Values from experiment

SrGa2Ge2O8 (P21/c) | measured | unit cell 14.67 Å³ per atom
C21H21ClO3Sn (R3, 293 K) | measured | unit cell a = 16.094 Å, c = 6.717 Å, 10.69 Å³ per atom
MoO3 (P21/c) | measured | unit cell 13.18 Å³ per atom
HoAl3(BO3)4 (R32, 100 K) | measured | unit cell a = 9.283 Å, c = 7.234 Å
BaCaMg4Sb4 (P-3m1) | measured | unit cell a = 4.705 Å
Zr2Al4C5 (R3m, powder) | measured | unit cell a = 3.322 Å, c = 40.948 Å
KTbF5 (P-1, 293 K) | measured | unit cell 14.30 Å³ per atom
Mn2Mo3O8 (P63mc, 293 K) | measured | unit cell a = 5.8 Å, c = 10.242 Å, 11.48 Å³ per atom
Sr2Ni0.6Zn0.4TeO6 (C2/m) | measured | unit cell c = 5.631 Å
LiBr0.3I0.7 (P63mc) | measured | unit cell a = 4.455 Å, c = 7.191 Å
Ge0.2Sn0.8Sb2Te4 (R-3m) | measured | unit cell a = 4.291 Å, c = 41.51 Å
NaZnSb (P4/nmm) | measured | unit cell a = 4.442 Å
Ti2Co (Fd-3m) | measured | unit cell a = 6.73 Å, 12.70 Å³ per atom
BaCeCuS3 (Pnma, orthorhombic Eu2CuS3 type, Pnma setting, 298 K) | measured | unit cell a = 10.674 Å, b = 4.12 Å, c = 13.409 Å
Y3Cu2Al7 (R-3m, polycrystal) | measured | unit cell a = 5.49 Å, c = 25.412 Å
Fe2.5Mn0.5Sn (P63/mmc) | measured | unit cell a = 5.476 Å, c = 4.364 Å
Pb (Fm-3m) | measured | unit cell a = 4.95 Å, 30.32 Å³ per atom
LuSbPd2 (Fm-3m, polycrystal) | measured | unit cell a = 6.626 Å
Cr2P4Pb3O16 (P41212, 293 K) | measured | unit cell a = 8.945 Å, c = 16.51 Å, 13.21 Å³ per atom
C2H5O2N (P21/c, 313 K) | measured | unit cell 7.74 Å³ per atom
NH10SnC3Br3 (P21) | measured | unit cell 14.41 Å³ per atom
Be (P63/mmc, 347 K) | measured | unit cell a = 2.287 Å, c = 3.586 Å, 8.12 Å³ per atom
PrBi2IO4 (P4/mmm) | measured | unit cell a = 3.969 Å, c = 9.619 Å, 18.94 Å³ per atom
SmSI (R-3m) | measured | unit cell a = 4.54 Å, c = 32.69 Å, 32.42 Å³ per atom
Na6Mg2C4SO16 (Fd-3m) | measured | unit cell a = 13.93 Å, 11.65 Å³ per atom
BH4C6SeN2F3 (P-1, 296 K) | measured | unit cell 11.80 Å³ per atom
K4SnO4 (P-1) | measured | unit cell 19.83 Å³ per atom
Ho3CoGaS7 (P63, powder) | measured | unit cell c = 6.072 Å
LiLa4CuO8 (Cmmm) | measured | unit cell a = 5.251 Å, b = 13.154 Å, c = 5.252 Å, 12.96 Å³ per atom
LaIn3 (Pm-3m) | measured | unit cell a = 4.739 Å
Tb3ReO7 (C2/m, monoclinic polymorph, 300 K) | measured | unit cell a = 12.499 Å, b = 5.657 Å, c = 8.539 Å
ScInAu2 (Fm-3m, polycrystal) | measured | unit cell a = 6.695 Å